| Compound | Band gap (eV) |
|---|---|
| LaOCuSe | 2.8 |
| La3Pt4 | 0 |
| LaS0.813Se0.187F | 2.53 |
| La3AsS5Br2 | 2.83 |
| lanthanum trichloride (LaCl3) | 7.0 |
| dilanthanum trisulfide | 2.8 |